The band gap is 1.35 eV for Hf₂Se₃S and 2.23 eV for LaS0.108Se0.892F.